Magnesium orthosilicate (Mg₂SiO₄) possesses a bandgap of 8.7 eV.

Nickel orthovanadate (Ni₃V₂O₈) has a bandgap of approximately 2.29 eV.

With a bandgap of approximately 6.0 eV, potassium perchlorate is an insulator.

For samarium niobate, the bandgap is 4.95 eV.